## Fe3Ge (Pm-3m, powder): Room-temperature magnetization (not the low-temperature saturation value) of cubic (L12) Fe3Ge after taking up interstitial nitrogen to Fe3GeN0.24; lowered from 137 emu/g in the nitrogen-free crystal
Measured results
value: 74 emu/g

## GaSe (P63/mmc, 1.8 K): Largest magnetization reached by GaSe with 5% of its Ga replaced by Fe, at 1.8 K in a field of 7 T; it is field-induced (Van Vleck paramagnetism, no magnetic order seen down to 1.8 K) and under 7% of the saturation value expected for the Fe ions
Measured results
value: 0.12 emu/g